Experimental results

formula	value (measured) [fraction of Mo (2a) sites occupied by Pt]
MoPt2 (Immm): Pt-on-Mo antisite fraction (share of the Mo 2a sites held by Pt; 0 in the ideal crystal) in Pt-rich MoPt2 with 68.57 at.% Pt, equilibrated at 1623 K; in the same sample Mo holds 0.0625 of the Pt 4g sites	0.18